Laboratory data

| composition | unit cell, lab-measured |
|---|---|
| C7H7MgNO6 (C2/c, 100 K) | 9.51 Å³ per atom |
| SrCo0.6Ni1.4As2 (I4/mmm) | a = 4.092 Å, c = 10.723 Å |
| TaNi3 (I4/mmm) | a = 3.627 Å, c = 7.455 Å, 12.26 Å³ per atom |
| CuIn0.573Zn0.427Se2 (I-42d, film) | c = 11.565 Å |
| Ag3PS4 (Pmn21) | a = 7.647 Å, b = 6.858 Å, c = 6.506 Å, 21.32 Å³ per atom |
| NaAgO (I4/mmm) | a = 9.52 Å, c = 4.617 Å, 17.43 Å³ per atom |
| C14H10 (P21, 299 K) | a = 8.474 Å, b = 6.172 Å, c = 9.48 Å |
| Sr0.8Na0.1La0.1TiO3 (Pm-3m) | a = 3.902 Å |
| SrTi0.98Nb0.02O3 (Pm-3m, 297 K) | a = 3.908 Å |
| Tb2Pd2In (P4/mbm) | a = 7.67 Å, c = 3.72 Å |
| ScVO4 (I41/amd, 296 K) | a = 6.788 Å, c = 6.139 Å, 11.79 Å³ per atom |
| Dy4FeGa12 (Im-3m) | a = 8.535 Å |
| Mo6Te8 (R-3, trigonal Chevrel phase, hexagonal setting) | a = 10.179 Å, c = 11.674 Å |
| CoH6C4O6 (P21/c, 298 K) | 10.01 Å³ per atom |
| C10H7N2O2 (P-1, 173 K) | 10.17 Å³ per atom |
| C4H4ClN2 (P-1, 120 K) | 10.74 Å³ per atom |